IrTe2 is a metal (E_g = 0 eV). The gap of NpIr2 is 0 eV, as it is metallic. IrSiY is a metal, with no gap. B2Ir3Th is a metal (E_g = 0 eV). What is the gap of Nb0.6Ir0.4? It has none, as it is a metal. For IrSb2, E_g = 0.98 eV. LaIr5 is metallic, so its gap is 0 eV. SrIrO3 is a metallic conductor, and has no gap. For Eu2Ga3Ir, the gap is zero. What is the gap of CeIr3B2? It has none, as it is a metal.